The band gap of Ti2InN is 0 eV, as it is metallic. Zinc carbodiimide (ZnCN2) is a wide-gap material whose band gap is approximately 4.32 eV. Lithium zinc nitride (LiZnN) is known to have a band gap of approximately 1.98 eV. Consider Ni(CN)2, which has a band gap of about 2.0 eV. Ca5As2(NH)2's band gap is 2.01 eV. The conduction band of Y2Ta2O5N2 lies 2.2 eV above its valence band. What is the band gap of Al5C3N? It is 2.2 eV. C30H38N2O2S2 possesses a band gap of approximately 2.52 eV. C5H6IN3O2 is characterized by a band gap of about 2.53 eV. Trinickel nitride is a metallic conductor, and has no band gap.